Some typical values of the band gap are 0 eV for CeRhAl4Si2, 0 eV for Ti2AlN, 0 eV for Nb3Al, 7.6 eV for SrAl12O19, 0 eV for LaAl3Pd2, 0 eV for TiAl, 2.45 eV for AlP, 0 eV for AlTh2, 0 eV for LaNiAl and 0 eV for MgAl.